The forbidden gap is 1.6 eV for LuN, 1.1 eV for LuMnO3, 0 eV for LuGa3, 0 eV for Lu2Fe3Si5, 5.64 eV for Ba3Lu4O9, 3.18 eV for Lu2S3, 1.56 eV for Lu2NiMnO6, 0 eV for LuRh2, 3.18 eV for Li2Mg2Ge2S6 and 0 eV for MgZn.